Band gap
- InCuSnS4: 1.52 eV
- MgSrSnSe4: 1.8 eV
- K2BaSnS4: 3.09 eV
- hafnium nickel stannide (HfNiSn): 0.49 eV